formula, source, unit cell
KH3C3O3 (P21/c), measured, 12.86 Å³ per atom
CH4N2O (P4/nmm), measured, c = 5.551 Å
"K3VH2C2O10 (P21/c, 293 K)", measured, 13.35 Å³ per atom
"LaAgBi2 (P4/nmm, powder, tetragonal layered, CaMnBi2-type)", measured, "a = 4.582 Å, c = 10.62 Å"